| Crystal | Gap (eV) |
|---|---|
| Ca2CdP2 | 1.98 |
| CdEr2S4 | 1.8 |
| Rb2CdP2Se6 | 2.58 |
| CdAs2 | 1.0 |
| Zn0.07Cd0.93S | 2.5 |
| Zn0.05Cd0.95S | 2.48 |
| Cd0.95Mn0.05Te | 1.66 |
| Zn0.83Cd0.17Se | 2.49 |
| Cd0.245Hg0.755Te | 0.14 |
| CdGeAs2 | 0.53 |